| Compound | E_g (eV) |
|---|---|
| lanthanum diiodide (LaI₂) | 0 |
| Hg₃AsSe₄I | 2.13 |
| Ce₃I(SiS₄)₂ | 2.92 |
| Rb₂Au₂I₆ | 1.11 |